| Compound | Energy gap (eV) |
|---|---|
| CuBiS2 | 1.65 |
| gadolinium cuprate | 1.41 |
| YbInCu4 | 0 |
| Cu2BaGeSe4 | 1.88 |